SrZnGeS4 is a wide-gap material whose band gap is around 3.63 eV.

The band gap of Ba2In2Si3O10S is about 4.64 eV.

BaHf0.365Zr0.635S3 is a semiconductor whose band gap is around 1.89 eV.

Ba4Ge3S9Cl2 is a semiconductor whose band gap is 2.91 eV.